Reported measurements

By experiment, one obtains for NaLiV2O6 (C2/c) a unit cell of a = 10.187 Å, b = 9.074 Å, c = 5.84 Å.
Measurements on Sn4OF6 (P212121) yield a unit cell of c = 16.088 Å.
By experiment, one obtains for Al2Fe3Si3 (P-1, 293 K) a unit cell of 12.54 Å³ per atom.
By experiment, one obtains for Cs3NiCl5 (I4/mcm, 293 K) a unit cell of a = 9.224 Å, c = 14.551 Å.
Measurements on Ca5Si2SO12 (Pnma) yield a unit cell of a = 6.863 Å, b = 15.387 Å, c = 10.181 Å, 13.44 Å³ per atom.
Measurements on K3Sb2Au3 (R-3m) yield a unit cell of a = 6.198 Å, c = 21.52 Å, 29.83 Å³ per atom.
Measurements on CuO (C2/c) yield a unit cell of 10.13 Å³ per atom.
By experiment, one obtains for C4H4N8 (P21/c, 93 K) a unit cell of a = 7.488 Å, b = 5.266 Å.
By experiment, one obtains for ErMnGe (Pnma) a unit cell of a = 6.979 Å, b = 4.079 Å, c = 8.091 Å, 19.19 Å³ per atom.
By experiment, one obtains for Sr2FeBrO3 (P4/nmm) a unit cell of a = 3.931 Å, c = 15.152 Å, 16.72 Å³ per atom.
Measurements on HoNiC2 (Amm2, polycrystal, 295 K) yield a unit cell of a = 3.546 Å, b = 4.5 Å, c = 6.029 Å.
Measurements on C21H21NO (P1, 293 K) yield a unit cell of 9.64 Å³ per atom.
Measurements on TaTlCu2S4 (Ama2) yield a unit cell of a = 7.387 Å, b = 18.092 Å, c = 5.523 Å, 23.07 Å³ per atom.
Measurements on Y0.54La0.46 (P63/mmc) yield a unit cell of a = 3.702 Å, c = 5.904 Å.
By experiment, one obtains for PH9C5N2O4 (P21, 120 K) a unit cell of 9.61 Å³ per atom.
Measurements on Ca3Ni7B2 (R-3m) yield a unit cell of a = 5.157 Å, c = 21.433 Å, 13.71 Å³ per atom.
By experiment, one obtains for SrCrF4 (I4/mcm) a unit cell of a = 5.673 Å, c = 10.92 Å, 14.64 Å³ per atom.
By experiment, one obtains for H7C3SN2O2 (P-1, 300 K) a unit cell of 10.85 Å³ per atom.
By experiment, one obtains for KCu2H3(SO5)2 (C2/m) a unit cell of a = 8.955 Å, b = 6.265 Å, c = 7.628 Å.
By experiment, one obtains for K5NaS4Cl2O12 (P4/mnc) a unit cell of a = 8.562 Å, c = 11.529 Å, 17.61 Å³ per atom.
Measurements on PbBrF (P4/nmm) yield a unit cell of a = 4.18 Å, c = 7.59 Å, 22.10 Å³ per atom.
Measurements on C3H4O2N10 (C2/c, 150 K) yield a unit cell of 10.45 Å³ per atom.
Measurements on MoBr3 (Pmmn) yield a unit cell of a = 6.06 Å, b = 11.423 Å, c = 6.595 Å, 28.53 Å³ per atom.
Measurements on PtLuSb (F-43m, half-Heusler C1b) yield a unit cell of a = 6.457 Å.
By experiment, one obtains for CsCu5Se3 (Pmma, 300 K) a unit cell of a = 9.991 Å, b = 4.098 Å, c = 9.007 Å, 20.49 Å³ per atom.
Measurements on CuIn0.89Zn0.11Se2 (I-42d, nanostructure) yield a unit cell of a = 5.785 Å, c = 11.593 Å.
Measurements on Li2CuO2 (Immm, powder, 295 K) yield a unit cell of a = 2.86 Å.
Measurements on Nb0.2Ta0.8Se2 (P63/mmc) yield a unit cell of a = 3.438 Å, c = 12.75 Å.
By experiment, one obtains for PdMnSb (F-43m) a unit cell of a = 6.285 Å.
Measurements on ZrSi (Pnma, powder) yield a unit cell of a = 6.993 Å, b = 3.784 Å, c = 5.3 Å.
Measurements on Fe0.998Mn0.002CO3 (R-3c, 300 K) yield a unit cell of a = 4.691 Å, c = 15.368 Å.
By experiment, one obtains for RbCuCl3 (Pbcn) a unit cell of a = 6.971 Å, b = 11.929 Å, c = 6.164 Å, 25.63 Å³ per atom.